| Material | Band gap (eV) |
|---|---|
| Cs3Sb0.48Bi1.52Cl9 | 2.88 |
| CoSb3 | 0.23 |